The band gap is 2.53 eV for SmSF, 10.59 eV for BaF2, 0 eV for Hg3TaF6 and 9.5 eV for BaMgF4.